Laboratory data

Measurements on Mn2CoAl (F-43m, on a polycrystal) yield a Curie temperature of 720 K. By experiment, one obtains for EuS (Fm-3m, on a powder) a Curie temperature of 16.6 K. Measurements on ErZn (Pm-3m, roughly, by magnetic measurements) yield a Curie temperature of 20 K. By experiment, one obtains for YCo9Si4 (I4/mcm, roughly, by magnetisation measurements, on a polycrystal) a Curie temperature of 25 K. Measurements on Y3Co8Sn4 (P63mc, roughly, by magnetic susceptibility, on a single crystal) yield a Curie temperature of 55 K. By experiment, one obtains for MnCr2O4 (Fd-3m, from the heat capacity, on a single crystal) a Curie temperature of 41 K. Measurements on DyAl2 (Fd-3m, by magnetometry, on a polycrystal) yield a Curie temperature of 62.1 K. By experiment, one obtains for TiCo2Si (Fm-3m, by SQUID magnetometry, on a polycrystal) a Curie temperature of 380 K. Measurements on Cu2SO5 (C2/m, by heat capacity) yield a Curie temperature of 20 K. By experiment, one obtains for ZrZn2 (Fd-3m, on samples of the highest quality) a Curie temperature of 28.5 K. By experiment, one obtains for GePdYb (Imm2) a Curie temperature of 11.4 K. Measurements on Mn4N (Pm-3m) yield a Curie temperature of 750 K. By experiment, one obtains for LaCo2P2 (I4/mmm, from magnetisation isotherms, on a single crystal) a Curie temperature of 133 K. By experiment, one obtains for DyRh4B4 (P42/nmc, roughly, by AC susceptibility, on a polycrystal) a Curie temperature of 12 K. By experiment, one obtains for Mn2Sb (P4/nmm) a Curie temperature of 550 K. Measurements on Fe (Im-3m) yield a Curie temperature of 1043.2 K. By experiment, one obtains for GdPt2In (P63/mmc, by magnetic susceptibility, on an annealed arc-melted sample) a Curie temperature of 27.7 K. By experiment, one obtains for Fe7C3 (P63mc) a Curie temperature of 523 K. By experiment, one obtains for Co2MnGa (Fm-3m, by magnetometry, on a single crystal) a Curie temperature of 690 K. By experiment, one obtains for YCo5 (P6/mmm) a Curie temperature of 987 K. By experiment, one obtains for Na2NiFeF7 (Imma) a Curie temperature of 88 K. Measurements on Co2FeSi (Fm-3m, by vibrating-sample magnetometry, on a polycrystal) yield a Curie temperature of 1100 K. By experiment, one obtains for Mn3CuN (Pm-3m, where the cubic crystal also turns tetragonal) a Curie temperature of 143 K. By experiment, one obtains for Ce3Pt23Si11 (Fm-3m, by AC susceptibility, on a single crystal) a Curie temperature of 0.44 K. Measurements on SmMnSi2 (Cmcm, of the Mn moments, by magnetic measurements, on a polycrystal, for Mn) yield a Curie temperature of 464 K. Measurements on NaCrGe2O6 (C2/c, by magnetometry, on a powder) yield a Curie temperature of 6 K. Measurements on EuPt2 (Fd-3m, by resistivity, heat capacity and magnetisation, on a single crystal) yield a Curie temperature of 100 K. By experiment, one obtains for GdScGe (I4/mmm) a Curie temperature of 349 K. By experiment, one obtains for Nd (Fm-3m, by magnetic susceptibility) a Curie temperature of 29 K. By experiment, one obtains for FeS6Ta3 (P6322, from the magnetisation's temperature dependence, on a single crystal) a Curie temperature of 37 K. Measurements on PrPt (Cmcm, from the a.c. susceptibility, on a polycrystal) yield a Curie temperature of 15 K. By experiment, one obtains for Fe2P (P-62m, from the magnetic susceptibility, on a powder) a Curie temperature of 220 K.